The conduction band of Sr2CoGe2S6O lies 2.77 eV above its valence band. The valence and conduction bands of C2H8CdI2N4S2 are separated by 3.83 eV. CuInS2 is a semiconductor whose energy gap is 1.53 eV. The energy gap is 4.6 eV in Gd2SO2, against 1.63 eV in Cu2BaSnSe2S2. $E_g$(Ba5In4Te4S7) = 2.13 eV.